Forbidden gap
- Cs2PbI2Cl2: 3.04 eV
- Cs2Sn0.25Ti0.75Br6: 1.81 eV